Bandgap
- Sr₂ZnCu₂(SeO)₂: 2.16 eV
- MgSrSnSe₄: 1.8 eV
- SrY₂O₄: 6.1 eV
- Sr₂Si₅N₈: 4.68 eV
- Sr₂TaInO₆: 3.84 eV
- Sr₂CdTeO₆: 3.8 eV
- Sr₃Fe₂Cl₂O₅: 2.2 eV
- Sr2Ti0.6Mn0.4O4: 1.8 eV
- Sr₂ZnO₂Cl₂: 3.66 eV
- Sr₂InO₃CuS: 2.29 eV